Laboratory data

| formula | electron–phonon coupling constant, measured |
|---|---|
| Mo0.95Re0.05 (Im-3m, McMillan) | 0.449 |
| Re0.5Mo0.5C (Fm-3m, rocksalt, McMillan) | 0.574 |
| Zr2Ni0.7Fe0.3 (I4/mcm, McMillan) | 0.57 |
| Ba0.85Ir4As12 (Im-3, ceramic, filled skutterudite, McMillan) | 0.63 |
| Bi2Rh3.5S2 (C2/m, monoclinic, McMillan) | 0.54 |
| Nb0.25Mo0.75B2 (P6/mmm, McMillan) | 0.62 |
| Zr2Ni0.6Fe0.4 (I4/mcm, McMillan) | 0.57 |
| Nb6Hf (Im-3m, McMillan) | 0.89 |
| Ta0.6Hf0.4 (Im-3m, McMillan) | 0.787 |
| V0.85Nb0.15 (Im-3m, McMillan) | 0.581 |
| LuGa3 (Pm-3m, cubic AuCu3-type, McMillan) | 0.55 |
| WS2 (C2/m, powder, McMillan) | 0.9 |
| Ta3Pd3Te14 (P21/m, McMillan) | 0.51 |
| Mo0.8Re0.2 (Im-3m, McMillan) | 0.68 |
| SrAl0.9Ga0.1Ge (P-6m2, McMillan) | 0.69 |
| Rh3Bi14 (Fddd, orthorhombic Fddd, McMillan) | 0.74 |